Sb2PbO6
Band gap: 3.54 eV

Rb7Sb3Cl16
Band gap: 3.27 eV

GaSb
Band gap: 0.7 eV

Cs3Bi0.96Sb1.04Br9
Band gap: 2.47 eV

LaRhSb
Band gap: 0 eV

La3Sb4Au3
Band gap: 0.15 eV

Sb2Os
Band gap: 0.2 eV

Sb5O7I
Band gap: 3.3 eV

SbI3(S8)3
Band gap: 2.52 eV

Sm4GaSbS9
Band gap: 2.23 eV